## TbPd2P2 (I4/mmm, powder, ThCr2Si2-type tetragonal, 300 K)
Lab-measured results
unit cell: a = 4.06 Å, c = 9.86 Å

## V5O9 (P-1)
Lab-measured results
unit cell: a = 5.47 Å

## Ag2In2GeS6 (Cc, 293 K)
Lab-measured results
unit cell: c = 12.204 Å

## RbUF5 (P21/c, 295 K)
Lab-measured results
unit cell: 16.43 Å³ per atom

## LaPtCd (P-62m, powder)
Lab-measured results
unit cell: a = 7.682 Å

## Mg2SiO4 (Imma)
Lab-measured results
unit cell: a = 5.692 Å, b = 11.46 Å, c = 8.253 Å

## Sr2Fe2O5 (Pbcm, 100 K)
Lab-measured results
unit cell: a = 5.523 Å

## Mg (P63/mmc, powder, hcp, 300 K)
Lab-measured results
unit cell: a = 3.202 Å, c = 5.208 Å

## ZnH12C2N6Cl4 (P-1, 295 K)
Lab-measured results
unit cell: 12.65 Å³ per atom

## K2C2O5N2H4 (P21/c, 150 K)
Lab-measured results
unit cell: 11.82 Å³ per atom

## C9H10Cl3NSi (P-1, 273 K)
Lab-measured results
unit cell: 12.98 Å³ per atom

## Co1.52MnGa1.48 (Fm-3m)
Lab-measured results
unit cell: a = 5.82 Å

## Ba2LaNbO6 (C2/m)
Lab-measured results
unit cell: 16.10 Å³ per atom

## K3DySi2O7 (P63/mcm)
Lab-measured results
unit cell: a = 9.867 Å, c = 14.357 Å, 15.52 Å³ per atom

## H6C5S4 (C2/c, 293 K)
Lab-measured results
unit cell: 13.68 Å³ per atom

## CdH6C3O6 (C2/c, 293 K)
Lab-measured results
unit cell: 9.90 Å³ per atom

## LaNi2 (Fd-3m)
Lab-measured results
unit cell: a = 7.247 Å, 15.86 Å³ per atom

## C5H3O5N3 (Pna21, 298 K)
Lab-measured results
unit cell: a = 12.335 Å, b = 9.636 Å, c = 5.738 Å, 10.66 Å³ per atom

## Hg3S2Cl2 (I213)
Lab-measured results
unit cell: a = 8.94 Å, 25.52 Å³ per atom

## PdSbS (P213)
Lab-measured results
unit cell: a = 6.185 Å

## BaSnF4 (P4/nmm, powder, 298 K)
Lab-measured results
unit cell: a = 4.352 Å

## HC5SBrN3Cl (P21/c, 200 K)
Lab-measured results
unit cell: 15.42 Å³ per atom

## C5H6O2 (P21/c, 163 K)
Lab-measured results
unit cell: b = 10.761 Å

## C5H4N2O (P-1, 293 K)
Lab-measured results
unit cell: 10.26 Å³ per atom

## SmAlGa (P6/mmm)
Lab-measured results
unit cell: a = 4.446 Å, c = 3.765 Å

## TaSi2 (P6422)
Lab-measured results
unit cell: a = 4.784 Å, c = 6.57 Å, 14.47 Å³ per atom

## Cs3UC5S5N5O2 (Pnma)
Lab-measured results
unit cell: a = 13.629 Å, b = 13.249 Å, c = 11.556 Å, 24.84 Å³ per atom

## C54H58Si2 (P-1, 90 K)
Lab-measured results
unit cell: a = 8.984 Å, b = 9.737 Å, c = 13.51 Å

## Y2MnCoO6 (P21/c, powder, 295 K)
Lab-measured results
unit cell: a = 5.233 Å, b = 5.593 Å

## Ce0.95La0.05O1.975 (Fm-3m)
Lab-measured results
unit cell: a = 5.427 Å

## SrHg2 (Imma)
Lab-measured results
unit cell: a = 4.934 Å, b = 7.697 Å, c = 8.472 Å, 26.81 Å³ per atom

## C5H6O2N2 (Ibam, 100 K)
Lab-measured results
unit cell: a = 13.193 Å, b = 13.214 Å, c = 6.213 Å, 9.03 Å³ per atom